| Crystal | Forbidden gap (eV) |
|---|---|
| YbGa5Co | 0 |
| YbNi4P2 | 0 |
| YbB6 | 0.3 |
| YbAl3 | 0 |